KB₃P₂S₁₀ (E_g = 3.49 eV) is a wide-gap material.

Ga0.997B0.003Se is known to have a forbidden gap of 1.96 eV.

Terbium dodecaboride (TbB₁₂) has no forbidden gap: it is a metal.

CeRu₃B₂ is a metallic conductor, and has no forbidden gap.

Boron oxide is an insulator whose forbidden gap is around 9.0 eV.

The forbidden gap of Ca₃B₆Rh₈ is 0 eV, as it is metallic.

Another example is B (β-rhombohedral), with a forbidden gap of about 1.56 eV.

Boron monosulfide (BS) is a wide-gap material with a forbidden gap of around 3.1 eV.

LaBS₃'s forbidden gap is 3.18 eV.

The valence and conduction bands of Ga0.995B0.005Se are separated by 1.96 eV.